Experimental results

## Sb2Te3 (R-3m): Fraction of the outer 6-fold anion site (6c, beside the van der Waals gap) still occupied by Te in Sb2Te2.64Se0.36, the rest being Se (1 in pure Sb2Te3; 0.88 if Se were spread at random over both anion sites)
Lab-measured results
value: 0.979 site fraction

## As2Se3 (P21/c): Fraction of S on its preferred Se site (X1, in the helical chain, with the widest As-X-As angle) in As2.08Se2.28S0.64, against 0.19 on the other chain site and 0.09 on the site bridging the chains
Lab-measured results
value: 0.36 site fraction